The band gap in Mg2SnS4 amounts to around 2.05 eV. The band gap in Pb3P2S8 amounts to 2.4 eV. OsS2 is a semiconductor. Its band gap is 2.0 eV. Cu0.65Ga0.615Ge0.375S2 possesses a band gap of 2.36 eV. The valence and conduction bands of Mn2Ga2S5 are separated by 1.58 eV. The accepted value for the band gap of Tl3AsS4 is about 1.8 eV. Consider Ba2FeBiS5, which has a band gap of about 1.28 eV. The accepted value for the band gap of GaS0.37Se0.63 is approximately 2.24 eV. K2BaP2S6 (Eg = 4.1 eV) is a wide-gap material. The valence and conduction bands of Li2In2GeS6 are separated by 3.45 eV.